compound	highest zone-centre phonon (measured) [cm⁻¹]
Mg2As0.2P1.8O7 (C2/m)	1210